Laboratory data

| formula | unit cell, measured |
|---|---|
| Ni0.97Mo0.03 (Fm-3m) | a = 3.536 Å |
| Y2Mo3O12 (P-421m, 293 K) | a = 7.293 Å, c = 10.573 Å, 16.54 Å³ per atom |
| Gd3Zn11 (Immm) | a = 4.423 Å, b = 8.842 Å, c = 13.063 Å, 18.25 Å³ per atom |
| TbH14C6O12Cl (C2, 291 K) | 10.87 Å³ per atom |
| HgTe2O2F10 (C2/c, 100 K) | 15.53 Å³ per atom |
| N6H26NiC10O8Cl2 (P-1, 293 K) | 9.46 Å³ per atom |
| RbEuAsS3 (P21/c, 100 K) | a = 9.079 Å, b = 8.367 Å, c = 8.675 Å |
| ScFeGe (P-62m) | c = 3.895 Å |